Laboratory data

As measured, CsGd2Ag3Se5 (Cmcm) is found to have a unit cell of a = 4.294 Å, b = 15.424 Å, c = 17.501 Å, 26.35 Å³ per atom.
As measured, CuFe2O4 (Fd-3m) is found to have a unit cell of a = 8.37 Å.
Ti0.9823Y0.0177O2 (I41/amd, nanostructure) was studied experimentally, and its unit cell equals a = 3.796 Å, c = 9.576 Å.
As measured, Dy4Ti(SeO)4 (C2/m, powder, 295 K) is found to have a unit cell of b = 3.72 Å.
ZnC2O6N8H10S2 (C2/c, 293 K) was studied experimentally, and its unit cell equals 10.14 Å³ per atom.
As measured, Nd2Si2.5Al0.5O3.5N3.5 (P-421m) is found to have a unit cell of a = 7.761 Å, c = 5.067 Å.
Al2ZnSe4 (I-4) was studied experimentally, and its unit cell equals a = 5.503 Å, c = 10.9 Å, 23.58 Å³ per atom.
As measured, SnH8N2Cl6 (Fm-3m) is found to have a unit cell of a = 10.064 Å, 14.99 Å³ per atom.
TiCd (P4/nmm, powder) was studied experimentally, and its unit cell equals a = 2.904 Å, c = 8.954 Å.
Cs2SnGeBr6 (Pm-3m) was studied experimentally, and its unit cell equals a = 5.738 Å.
Cs3Sc2Cl9 (R-3c) was studied experimentally, and its unit cell equals a = 12.704 Å, c = 18.109 Å, 30.13 Å³ per atom.
KBrF4 (I4/mcm) was studied experimentally, and its unit cell equals a = 6.17 Å, c = 11.1 Å, 17.61 Å³ per atom.
As measured, SrCo0.2Ni1.8As2 (I4/mmm) is found to have a unit cell of a = 4.137 Å, c = 10.355 Å.
Pd0.4Ag0.6 (Fm-3m) was studied experimentally, and its unit cell equals a = 4.004 Å.
As measured, Nd2VFeO6 (Pnma) is found to have a unit cell of a = 5.586 Å, b = 7.752 Å, c = 5.451 Å.
C9H10AgNO3 (P21, 296 K) was studied experimentally, and its unit cell equals 9.87 Å³ per atom.
LiYbSe2 (Fd-3m, powder, cubic pyrochlore, 300 K) was studied experimentally, and its unit cell equals a = 11.242 Å.
As measured, Na15Sn4 (I-43d) is found to have a unit cell of a = 13.14 Å, 29.85 Å³ per atom.
As measured, CeP5O14 (P1) is found to have a unit cell of 13.53 Å³ per atom.
Ba2Ni(OH)6 (P21/c, 298 K) was studied experimentally, and its unit cell equals b = 6.181 Å.
As measured, Cu8GeS6 (Pmn21) is found to have a unit cell of a = 7.045 Å, b = 6.966 Å, c = 9.87 Å, 16.14 Å³ per atom.
SmMgIn (P-62m) was studied experimentally, and its unit cell equals a = 7.613 Å, c = 4.703 Å, 26.23 Å³ per atom.
As measured, CuAu0.92Ag0.08 (P4/mmm) is found to have a unit cell of a = 2.791 Å, c = 3.687 Å.
CaTiF6 (R-3m) was studied experimentally, and its unit cell equals a = 5.771 Å, c = 14.136 Å, 16.99 Å³ per atom.